SnS1.74Se0.26
Band-gap energy: 1.92 eV

La₄Se₃O₄
Band-gap energy: 1.89 eV